When Pt0.425Ni0.425Au0.15 (Fm-3m, fcc solid solution) is measured, the unit cell is a = 3.82 Å.

Researchers measured Th3Sb4 (I-43d) and found that its unit cell is a = 9.384 Å, 29.51 Å³ per atom.